Experimental results

Experiments find that Ni(CN)2 (I41/amd, powder, in the basal plane, 295 K) has a linear thermal expansion coefficient of -6.5 10⁻⁶/K.

Experiment gives BaGa2GeS6 (R3, in the basal plane, 300 K) a linear thermal expansion coefficient of 12.1 10⁻⁶/K.

Experiments find that Nb (Im-3m, 293 K) has a linear thermal expansion coefficient of 7 10⁻⁶/K.

Experiment gives Cu2O (Pn-3m, 283 K) a linear thermal expansion coefficient of 0.23 10⁻⁶/K.

Experiment gives Gd2Zr2O7 (Fm-3m, 98.25% dense, 295 to 1473 K) a linear thermal expansion coefficient of 10.45 10⁻⁶/K.

Experiment gives ZrH2 (I4/mmm, polycrystal, in the basal plane, 297 to 573 K) a linear thermal expansion coefficient of -1.4 10⁻⁶/K.

Experiment gives Gd1.86Ca0.14Ti2O6.93 (Fd-3m, 96% dense, 303 to 1373 K) a linear thermal expansion coefficient of 10.6 10⁻⁶/K.

Experiment gives ZrTiO4 (Pbcn, along a, 298 to 873 K) a linear thermal expansion coefficient of 8.1 10⁻⁶/K.

Experiments find that Ti6Si2B (P-62m, polycrystal, along c, 298 to 873 K) has a linear thermal expansion coefficient of 9.6 10⁻⁶/K.

Experiment gives CaZrO3 (Pnma, along a, 298 to 1675 K) a linear thermal expansion coefficient of 4.9 10⁻⁶/K.

Experiment gives Mg3.49Y0.01Sb2 (P-3m1, 298 to 723 K) a linear thermal expansion coefficient of 24 10⁻⁶/K.

Experiment gives Ta0.5Hf0.5C0.94 (Fm-3m, 95.7% dense, 298 to 2273 K) a linear thermal expansion coefficient of 7.41 10⁻⁶/K.